MoB is a metal, with no band gap. BaMoO4 exhibits a band gap of about 4.43 eV.